Table 6. Band gap of some solids
Material	E_g (eV)
Ce₃Cl(SiS₄)₂	2.77
Cs2SnCl2.57Br3.43	3.51
CsPb2Cl3.57Br1.43	4.1
RhSeCl	1.4
Ba1.724H2.447Cl	3.1
BaBiClO₂	3.71